Some typical values of the band-gap energy are 1.32 eV for Pb5Sb4S11, 2.33 eV for Pb3.0SBr2.6I1.5, 1.5 eV for NaSn0.5Fe0.5S2, 1.8 eV for Ag3SbS3, 0.31 eV for PbTe0.6Se0.35S0.05 and 1.75 eV for Cu2CdGeS2.4Se1.6.